Some typical values of the band-gap energy are 0 eV for Tm, 0 eV for UPt2, 0 eV for USi3, 0.27 eV for U3Ni3Sb4, 0 eV for UPt2Ge2 and 0 eV for UIr2Zn20.